SnO2 (P42/mnm): Linear compressibility along a at zero pressure, -(1/a) da/dP (positive: a shrinks under hydrostatic pressure) | measured | value 1.86 1e-4 1/kbar